Na2ZnSnS4 is a wide-gap material whose band gap is about 3.1 eV.

How wide is the band gap in Na6Cd7S10? It's approximately 2.62 eV.

The band gap of Na3Si17 is 0 eV, as it is metallic.

NaIn0.9Fe0.1O2 exhibits a band gap of 2.8 eV.

NaSb3F10 (E_g = 5.0 eV) is a wide-gap material.

The band gap in Na2MoO4 amounts to 4.57 eV.